Hafnium triselenide (HfSe3) exhibits a band gap of 1.02 eV. The band gap in GeS0.79Se0.21 amounts to approximately 1.49 eV.